Values from experiment

compound	unit cell (experimental)
C13H6Cl2N3O2 (P21/c, 293 K)	b = 15.89 Å
LaBiSSeO (P4/nmm, powder, 293 K)	a = 4.11 Å, c = 14.08 Å
SrHgO2 (P3221)	a = 3.83 Å, c = 18.99 Å, 20.1 Å³ per atom
ScH13Cl2O7 (Pnnm)	a = 8.66 Å, b = 15.68 Å, c = 7.12 Å, 10.5 Å³ per atom
C6H7O2N2Cl (P-1, 293 K)	10.6 Å³ per atom
CaMnGe2O6 (C2/c, clinopyroxene, monoclinic C2/c)	a = 10.28 Å, b = 9.18 Å, c = 5.47 Å
YbHCl (P4/nmm, powder)	a = 3.85 Å
K1.4Rb0.6PdC2 (P-3m1, 295 K)	a = 5.18 Å, c = 5.29 Å
H5C5NO (P212121)	a = 5.6 Å, b = 5.81 Å, c = 13.59 Å, 9.2 Å³ per atom
Na2H4Pt (I4/mmm)	a = 5.27 Å, c = 6.8 Å, 13.5 Å³ per atom
KI (Fm-3m)	a = 7.05 Å, 43.8 Å³ per atom
Sr2Nb2O7 (Cmc21)	a = 3.93 Å, b = 26.73 Å, c = 5.68 Å, 13.6 Å³ per atom
Au0.596Pd0.4Sn1.004 (P63/mmc)	a = 4.18 Å, c = 5.56 Å
BaAlGeH (P3m1, 300 K)	a = 4.34 Å, c = 5.22 Å, 21.3 Å³ per atom
SnPSe3 (P21/c)	a = 6.81 Å, b = 7.68 Å, c = 11.71 Å
H2C2N (Pna21, 250 K)	a = 11.68 Å, b = 9.49 Å, c = 3.79 Å, 10.5 Å³ per atom
TmMgGaO4 (R-3m, YbFe2O4-type, Mg/Ga randomly mixed, hexagonal setting, 296 K)	a = 3.42 Å, c = 25.17 Å
Ho2RhIn8 (P4/mmm, 1.6 K)	a = 4.56 Å, c = 11.95 Å
Dy4O4Se3 (Cmcm, powder, 295 K)	c = 4.14 Å
C10H8Cl2CuN2 (P-1, 120 K)	11.1 Å³ per atom
RbCoF3 (Pm-3m)	a = 4.13 Å
NdFeTeO6 (P-3, powder)	a = 5.17 Å
Ba2MnSi2ClO7 (P4bm, 300 K)	a = 8.49 Å, c = 5.4 Å, 15.0 Å³ per atom
HgS0.302Se0.698 (F-43m)	a = 6.02 Å